Reported measurements

Experiment gives Ce0.85Sm0.15O1.925 (Fm-3m, doped, cubic fluorite) a unit cell of a = 5.433 Å. Experiments find that Cu3SbSe4 (I-42m, polycrystal) has a unit cell of a = 5.658 Å, c = 11.258 Å. Experiments find that SiO2 (C2/m) has a unit cell of 20.42 Å³ per atom. Experiment gives Gd6Ta4Al43 (P63/mcm, 293 K) a unit cell of a = 11.105 Å, c = 17.885 Å, 18.02 Å³ per atom. Experiments find that LuSi2Ru2 (I4/mmm) has a unit cell of a = 4.136 Å, c = 9.417 Å, 16.11 Å³ per atom. Experiments find that ThPb3 (Pm-3m) has a unit cell of a = 4.859 Å, 28.68 Å³ per atom. Experiments find that Sr3Ag2 (R-3) has a unit cell of a = 9.962 Å, c = 18.61 Å, 35.54 Å³ per atom. Experiments find that MnTl2GeTe4 (I-42m, 175 K) has a unit cell of a = 8.399 Å, c = 6.963 Å, 30.70 Å³ per atom. Experiments find that SrTi0.8Zr0.2O3 (Pm-3m) has a unit cell of a = 3.938 Å. Experiments find that ZnNi(CN)4 (P42/mcm, 300 K) has a unit cell of a = 5.263 Å, c = 12.987 Å. Experiments find that NbH2 (Fm-3m) has a unit cell of a = 4.563 Å, 7.92 Å³ per atom. Experiments find that Cr0.089Mo0.911 (Im-3m) has a unit cell of a = 3.126 Å.